$E_g$(Sr2CuO3) = 1.5 eV.

How wide is the bandgap in SrIBr? It's about 5.7 eV.

The accepted value for the bandgap of Sr2Ni0.6Zn0.4TeO6 is about 3.8 eV.

SrTa2O6 (orthorhombic) possesses a bandgap of 4.4 eV.

Bi3Sr has no bandgap: it is a metal.

What is the bandgap of Sr2FeNbO6? It is approximately 2.06 eV.